nickel phosphate
Bandgap: 4.74 eV

scandium phosphide
Bandgap: 1.1 eV